Experimental results

KLuS2 (R-3m) was studied experimentally, and its unit cell equals c = 21.871 Å.

As measured, FeH9C5N2Cl4 (P212121, 100 K) is found to have a unit cell of a = 9.036 Å, b = 9.124 Å, c = 13.813 Å, 13.56 Å³ per atom.

As measured, PrCdPd (P-62m) is found to have a unit cell of a = 7.662 Å, c = 4.029 Å, 22.76 Å³ per atom.

As measured, Ba0.97Eu0.03Al2O4 (P63) is found to have a unit cell of a = 10.445 Å, c = 8.788 Å.